BaHf0.54Zr0.46S3
Forbidden gap: 1.94 eV

Ba₃Zr₂S₇
Forbidden gap: 1.28 eV

PtZr
Forbidden gap: 0 eV

zirconium monoarsenide (ZrAs)
Forbidden gap: 0 eV